Reported measurements

GeV4S8 (Imm2, from the magnetic susceptibility, on a polycrystal) by measurement -> Néel temperature 17 K
UNiSn (F-43m, roughly, of the U moments, for U) by measurement -> Néel temperature 43 K
Cu(OH)Cl (P21/c, by heat capacity) by measurement -> Néel temperature 11 K
ErCoSn (Pnma, of the Er moments, for Er) by measurement -> Néel temperature 4 K
Ba2Co9O14 (R-3m, roughly) by measurement -> Néel temperature 40 K
NpSi2Ru2 (I4/mmm, of the Np moments, by Mössbauer spectroscopy and neutron diffraction, on powders and a single crystal, for Np) by measurement -> Néel temperature 27.5 K
B2C2Gd (P4/mbm, on a single crystal) by measurement -> Néel temperature 47 K
TbMnSi (Pnma, of the Mn moments, by susceptibility and neutron diffraction, on a powder, for Mn) by measurement -> Néel temperature 410 K